For MgSn(OH)6, the forbidden gap is around 4.09 eV. The forbidden gap is 0.88 eV in copper manganese tin selenide (Cu2MnSnSe4), against 0.2 eV in Pb0.8Sn0.2Te. Ca3Ir4Sn13 has a forbidden gap of 0 eV. It is a metal.